What is the bandgap of Gd₄Ti(SeO)₄? It is 0.38 eV. How wide is the bandgap in SrCuO₂? It's 1.42 eV.